The band gap is 2.34 eV for Zn0.9Mn0.1Ga2Se4 and 2.65 eV for Mn(SbO2)2.